In2S3
Band-gap energy: 2.0 eV

C18H14N2O2S2
Band-gap energy: 2.46 eV

LaS0.254Se0.746F
Band-gap energy: 2.28 eV

Hf3SeS5
Band-gap energy: 1.73 eV

Ni3S2
Band-gap energy: 0 eV

Rb2Sn2S8
Band-gap energy: 2.16 eV